Another example is Cr2O3, with a band gap of about 3.4 eV.

Take the band gap of CrCl3 to be around 3.0 eV.

For Cr5Si3, the band gap is zero.

For CoSe2, the band gap is zero.

PtCoO2 has a band gap of 0 eV. It is a metal.

The band gap in CoCl2 amounts to 3.35 eV.

CoIn8Y2 is a metal, with no band gap.

LaCoGe3 is metallic, so its band gap is 0 eV.

YGa5Co is a metal ($E_g$ = 0 eV).

Ti2Co is metallic, so its band gap is 0 eV.